Reported measurements

Fe0.661Ni0.339 (Fm-3m) | measured | shear modulus 56 GPa
Fe0.711Ni0.289 (Im-3m) | measured | shear modulus 54 GPa